| Compound | Eg (eV) |
|---|---|
| KGaSnS4 | 2.1 |
| KHgSb | 0.2 |
| KCu4S3 | 0 |
| potassium tetrabromopalladate(II) | 1.82 |
| KSmGeSe4 | 2.2 |
| Na0.35K0.65AsSe2 | 2.01 |
| KTbSe4 | 1.65 |
| KZrCuS3 | 1.4 |
| KLaGeS4 | 3.4 |
| KEuGeS4 | 1.71 |